Consider Rb2ZrCl4Br2, which has a bandgap of around 3.78 eV.

The conduction band of TlPb2Br3I2 lies about 2.53 eV above its valence band.

The bandgap of GdBrH2 is 2.66 eV.

The bandgap in Cs3Bi2Br4.44I4.56 amounts to 2.13 eV.